Values from experiment

According to lab measurements, CoS2 (Pa-3, from the magnetisation, on a single crystal) has a net moment of 0.93 μB per formula unit.
According to lab measurements, CoCr2O4 (Fd-3m, the net moment of a conical spiral, on a single crystal) has a net moment of 0.08 μB per formula unit.
In the laboratory, MnCoP (Pnma, from the magnetisation) shows a net moment of 3.03 μB per formula unit.
In the laboratory, HoMn2 (Fd-3m, extrapolated from fields up to 20 kOe, at 4 K, by magnetometry) shows a net moment of 6.4 μB per formula unit.